Chromium aluminum carbide (Cr2AlC) is metallic, so its band gap is 0 eV. Cs2SnI5.28Br0.72 is characterized by a band gap of 1.29 eV. Tl2TeBr6 is a semiconductor with a band gap of 2.06 eV. Rb2CuCl2Br2 is a semiconductor with a band gap of 1.88 eV. The band gap of cesium europium tribromide (CsEuBr3) is around 2.9 eV. Another example is cesium hexabromoplatinate (Cs2PtBr6), with a band gap of 1.88 eV.